- Fe2N (P-31m, powder, 295 K): Slope dc/dx of the hexagonal c lattice constant as carbon replaces nitrogen in epsilon-Fe2(N1-xCx)1-z at fixed total interstitial content, x being the carbon fraction of the interstitial atoms (up to about 0.3). Negative means c shrinks; a is largely unaffected: value (measured) -0.057 A per unit carbon fraction x